Li2B4O7 (I41cd, along c, on a single crystal) was studied experimentally, and its piezoelectric coefficient d33 equals 19.8 pC/N.